With a bandgap of 1.84 eV, BiOBr0.625I0.375 is a semiconductor. C₈H₂₂N₂O₂₀ is a wide-gap material whose bandgap is 4.01 eV.